Table 9. Bandgap of some solids
Material	Eg (eV)
SnSe0.8Te0.2	0.6
Sn(IO₃)₄	3.96
SnPbO₃	2.8
Ge0.946Sn0.054	0.61
CsSnIBr₂	1.65
Sr₂SnSe₃F₂	2.24